The valence and conduction bands of Cu0.675Ga0.62Ge0.365S2 are separated by 2.24 eV. K2TiCu2S4 and BaCuTeF have band gaps of 2.04 and 2.3 eV, respectively. Take the band gap of LiVCuO4 to be about 2.15 eV. BaCu13 is metallic, so its band gap is 0 eV. EuCu3Fe4O12 (E_g = 0.12 eV) is a narrow-gap material.